AgAlP2Se6 is a semiconductor with a band gap of around 2.42 eV. The band gap of Ag5P(S2Cl)2 is 2.71 eV. For KEuPSe4, the band gap is 1.88 eV. Take the band gap of GeP to be around 0.9 eV. Consider As0.19P0.81, which has a band gap of 0.2 eV. SrCd2P2 is known to have a band gap of around 1.29 eV.